Laboratory data

- LiNbO3 (R3c, 295 K): Pressure at which transparent R3c LiNbO3 transforms to an opaque high-pressure phase on compression at room temperature (uncertainty 3 GPa; the pressure was hydrostatic only below 13 GPa): value (experimental) 30 GPa
- Fe2TiO4 (I41/amd, powder, tetragonal spinel to CaTi2O4-type post-spinel, 300 K): onset of tetragonal I41/amd to orthorhombic Cmcm: value (experimental) 16 GPa
- Si (Fd-3m, diamond cubic, 300 K): third-order combination E2 = 2C112+C123, earlier experiment (ref. 31): value (experimental) -1064 GPa
- C2H6O6 (P21/c, powder): Approximate pressure at which, on compression, the acid proton of α-oxalic acid dihydrate begins to transfer to water, giving hydronium and oxalate ions (phase I to phase II), as inferred from infrared and Raman spectra: value (experimental) 2 GPa
- Mg (P63/mmc): Pressure at which bcc Mg first appears on quasi-hydrostatic compression of an hcp Mg single crystal at room temperature (±2 GPa): value (experimental) 56.6 GPa
- Ar (Fm-3m, polycrystal): Lower bound on the pressure that closes solid argon's band gap: the highest pressure reached, at which the sample was still transparent to the eye: value (experimental) 429 GPa
- SnO2 (P42/mnm, nanostructure, modified fluorite-type (cubic)): CaCl2-type to cubic fluorite-type, onset on compression: value (experimental) 22.4 GPa
- BaMn2As2 (I4/mmm, powder, tetragonal ThCr2Si2-type, 300 K): isostructural electronic transition, insulating to metallic phase, from compressibility change: value (experimental) 5 GPa
- Se (P3121, powder): Pressure at which Se, compressed from the trigonal phase (P3121), changes from incommensurate monoclinic Se-IV to the beta-Po-type rhombohedral phase Se-V (R-3m); the rhombohedral phase is the one found above this pressure: value (experimental) 80 GPa
- KCaPO4 (P-3m1, powder, trigonal low-pressure phase): onset of P-3m1 to Pnma transition on compression: value (experimental) 5.6 GPa
- TaNO (P21/c, powder): Bulk modulus B = -V dP/dV of TaON, from the decrease of its cell volume under pressure (uncertainty 8 GPa): value (experimental) 267 GPa
- MoTe2 (Pmn21, Td orthorhombic, 135 K): Td to 1T' on increasing pressure at 135 K (about 0.4 GPa on decrease): value (experimental) 0.8 GPa
- Ca (Fm-3m, powder): Lower end of the pressure interval (19.3 to 20.4 GPa) in which fcc Ca was seen to transform to bcc Ca on quasi-hydrostatic compression in helium at room temperature: value (experimental) 19.3 GPa
- SnO2 (P42/mnm, powder): Pressure of the rutile to CaCl2-type (Pnnm) transition of SnO2 on compression, from the change in slope of resistance against pressure, in 50 nm powder without a pressure medium: value (experimental) 13.4 GPa
- GaAs (P63mc, nanostructure): Pressure above which wurtzite GaAs has completely transformed, on room-temperature compression, to the orthorhombic Cmcm phase (a distorted rocksalt structure, not ideal rocksalt or NiAs type); the new phase first appears at 19.2 GPa, and zinc blende wires transform over the same range: value (experimental) 21 GPa
- Bi2Se3 (R-3m, powder): Onset pressure, on compression at room temperature, of the structural transition from rhombohedral R-3m to monoclinic C2/m: value (experimental) 9.7 GPa
- MnBi (P63/mmc, powder, 300 K): Pressure by which the ferromagnet's spin reorientation from c-axis to in-plane easy direction is complete at 300 K (upper end of the 1.2 to 1.7 GPa interval in which the coercive field vanishes): value (experimental) 1.7 GPa
- SrSiO3 (Pm-3m): Approximate pressure at which cubic perovskite SrSiO3 becomes unstable on decompression from about 38 GPa and begins turning into a mostly amorphous product: value (experimental) 6.2 GPa
- C (Fd-3m): Elastic constant C33, along the stacking axis, of carbon as hexagonal graphite (layered sp2, P63/mmc) instead of cubic diamond, at room temperature. This is graphite's own value, not a difference: value (experimental) 38.7 GPa
- CuSbS2 (Pnma): Axial modulus K0c for shortening of the c axis (14.51 A) of Pnma CuSbS2 under hydrostatic pressure up to 10.7 GPa, third-order Birch-Murnaghan fit with K' = 15; volume-like convention, so the zero-pressure linear compressibility is 1/(3 K0c): value (experimental) 33 GPa
- Au (Fm-3m, 860 K): Static pressure (approximate) at which diffraction peaks indexed as hcp appeared in fcc gold heated to 860 K in a diamond anvil cell, marking a partial fcc-to-hcp transformation. Later static compression at 300 K found only fcc up to 1065 GPa: value (experimental) 248 GPa
- PbSe (Fm-3m, 298 K): Pressure at which rock-salt PbSe undergoes its first structural phase transition on compression at 298 K: value (experimental) 5.1 GPa
- K2S (Fm-3m): Pressure at which compressed antifluorite K2S was found to have transformed to a distorted Ni2In-type structure; no intermediate anticotunnite phase was observed: value (experimental) 6 GPa
- Cd3As2 (I41/acd, tetragonal to monoclinic): tetragonal to monoclinic structural transition, earlier report: value (experimental) 2.57 GPa
- CeTe (Fm-3m): Pressure at which rocksalt CeTe transforms to the CsCl-type (Pm-3m) structure on compression (uncertainty 1 GPa): value (experimental) 8 GPa
- InP (F-43m, zinc blende to rock salt): zinc blende to rock salt, undoped InP: value (experimental) 10.8 GPa
- Zr (Im-3m, polycrystal): Pressure at which bcc (beta) Zr first appears from the hexagonal omega phase on quasi-hydrostatic compression in argon: value (experimental) 36 GPa
- GeTe (R3m, powder): Pressure at which rhombohedral GeTe transforms to the face-centred cubic phase on compression: value (experimental) 4.2 GPa
- As (R-3m, powder): Zero-pressure bulk modulus B0 = -V dP/dV of grey (A7) arsenic, from a third-order Birch-Murnaghan fit to the powder volume measured under pressure from 0 to 25 GPa (fitted with B0' = 3.3): value (experimental) 58 GPa
- NiI2 (R-3m, film, layered van der Waals, 15 K): helimagnetic to collinear antiferromagnetic ground state: value (experimental) 7 GPa
- Ar (Fm-3m, 81.3 K): Adiabatic elastic constant c11 of argon in the hcp structure (instead of fcc), stabilised by 6.5% O2, at 81.3 K: value (experimental) 2.9 GPa
- BiTeI (P3m1, trigonal alpha to orthorhombic beta): P3m1 to Pnma, lower end of the range 7.5 to 8.9 GPa: value (experimental) 7.5 GPa